Values from experiment

Sr8Ga7 (P213) | lab-measured | unit cell a = 12.484 Å, 32.43 Å³ per atom
KAs4ClO6 (P6/mmm) | lab-measured | unit cell a = 5.252 Å, c = 8.88 Å, 17.68 Å³ per atom
GaAg9Se6 (P213) | lab-measured | unit cell a = 11.126 Å, 21.52 Å³ per atom
Li3InO3 (P-3c1) | lab-measured | unit cell a = 9.606 Å, c = 10.42 Å, 9.91 Å³ per atom